trithorium tetraphosphide (Th3P4)
Band gap: 0.43 eV

Rh3Th7
Band gap: 0 eV

thoria
Band gap: 5.75 eV

Ni3Th7
Band gap: 0 eV

Cu3TiO4
Band gap: 2.15 eV

bismuth pyrotitanate (Bi2Ti2O7)
Band gap: 3.0 eV

titanium(III) oxybromide
Band gap: 1.65 eV

BT2 (BaTi2O5)
Band gap: 3.4 eV

Sr0.97La0.03TiO3
Band gap: 3.12 eV

Ti3Bi
Band gap: 0 eV